lanthanum tungsten nitride (LaWN3)
Bandgap: 1.2 eV

Sr(ZnN)2
Bandgap: 1.6 eV

KTaN2
Bandgap: 2.5 eV

manganese silicon nitride (MnSiN2)
Bandgap: 3.5 eV

Ga0.999Eu0.001N
Bandgap: 3.39 eV

CaZn2N2
Bandgap: 1.9 eV